Cu6Ge6O24H12's bandgap is 3.76 eV. It takes 3.8 eV to lift an electron across the bandgap of NdGaO3. Another example is Ca3Mn2O7, with a bandgap of about 1.29 eV. Ti0.95Sb0.05O2 (Eg = 3.1 eV) is a wide-gap material. SbNbO4 is a wide-gap material with a bandgap of 3.1 eV. What is the bandgap of BaAl2B2O7? It is about 6.19 eV. Sr3.00N0.92O0.060Sb1.00 has a bandgap of about 1.15 eV. The bandgap in CuRhO2 amounts to about 1.9 eV. The valence and conduction bands of Pr2O3 are separated by about 3.8 eV. Another example is Sr3Fe2Cl2O5, with a bandgap of about 2.2 eV.